LaRh3Si2 is a metal, with no gap. LaCl3's gap is 7.0 eV. What is the gap of Fe2Ge2La? It has none, as it is a metal. LaRh2 has no gap: it is a metal.